Researchers measured Mn5Ge3 (P63/mcm, at 2 K, by magnetometry, on a single crystal) and found that its direction of the moments is along c.